Ir4Si10Y5 has a band gap of 0 eV. It is a metal. NpNiSi2 has a band gap of 0 eV. It is a metal. BaSi2 is known to have a band gap of about 1.3 eV. CaIrSi3 has a band gap of 0 eV. It is a metal. It takes 6.4 eV to lift an electron across the band gap of LiSi2N3. Si0.046Ge0.945Sn0.009 is characterized by a band gap of around 0.7 eV. With a band gap of 4.1 eV, BaSiN2 is a wide-gap material. LaN5Si3 is a wide-gap material with a band gap of 4.5 eV. Take the band gap of ZnSiP2 to be approximately 2.1 eV. Rh3Si5Y2 is a metal (Eg = 0 eV).